compound, source, formation enthalpy [kJ/mol]
"LaPb3 (Pm-3m, 300 K)", experimental, -229
"FePt3 (Pm-3m, give or take 0.024)", experimental, -83
"HfB2 (P6/mmm, 298 K)", experimental, -328
"Nd5Ir3 (P4/ncc, give or take 0.028, by direct synthesis calorimetry)", experimental, -478
"GdClO (P4/nmm, powder)", experimental, -981
"PtSb2 (Pa-3, at 298 K, by direct synthesis calorimetry)", experimental, -161
"TiB2 (P6/mmm, 298 K)", experimental, -324
"MnTe (P63/mmc, powder, 298 K)", experimental, -109
PbI2 (P-3m1), experimental, -175
"Fe2O3 (R-3c, hexagonal hematite)", experimental, -823
Ba(IO3)2 (C2/c), experimental, -1030
Mg2Cu (Fddd), experimental, -29
"Au2O3 (Fdd2, by differential scanning calorimetry)", experimental, -13
"UB2 (P6/mmm, 298.15 K)", experimental, -164
"CrP (Pnma, give or take 0.044, at 298 K, by chemical transport)", experimental, -124
"Ca2ZnN2 (I4/mmm, 298 K)", experimental, -379